For dibismuth trimolybdenum dodecaoxide (Bi2Mo3O12), the forbidden gap is 2.88 eV. Going from titanium oxydifluoride to sodium vanadium trioxide, the forbidden gap rises from 2.97 eV to 3.1 eV. Calcium niobium oxynitride (CaNbO2N) has a 2.0 eV forbidden gap.